Band-gap energy
- Co2Nb: 0 eV
- Nb3Al: 0 eV
- Sr5Nb4O15: 4.04 eV
- LiNb0.94Ta0.06O3: 3.87 eV